Laboratory data

- Sc0.15Y0.4Er0.5Yb0.5Lu0.45Si2O7 (C2/m, 295 K): thermal conductivity (lab-measured) 2.5 W/(m K)
- TlCuZrSe3 (Cmcm, 295 K): thermal conductivity (lab-measured) 0.88 W/(m K)